Ca2.5Sr0.5Ti2O7 is a wide-gap material whose band gap is 3.9 eV.

The band gap of MgSrSnSe₄ is about 1.8 eV.